CeNi2Sn2 is metallic, so its band gap is 0 eV.

Another example is CeSF, with a band gap of around 2.08 eV.

CeIrGe3 has no band gap: it is a metal.

The band gap of Ce3Sb4Au3 is 0.07 eV.